composition, source, value [at.% Ag]
"MgCu2 (Fd-3m): Ag solubility limit in cubic MgCu2 on its Mg-rich side at 400 °C: Ag content, as a share of all atoms, of the MgCu2 phase in equilibrium with Mg2Cu and MgAg. The phase has 33.00 at.% Mg and 65.29 at.% Cu, so by composition Ag mainly takes the place of Cu. Standard deviation within 1 at.%", experimental, 1.71